BaSe
Band-gap energy: 3.7 eV

Ni₃Se₄
Band-gap energy: 0 eV

CuGaS1.5Se0.5
Band-gap energy: 2.29 eV

EuErCuSe₃
Band-gap energy: 1.79 eV

PbSe0.5Te0.5
Band-gap energy: 0.3 eV

ZrSe₂
Band-gap energy: 1.2 eV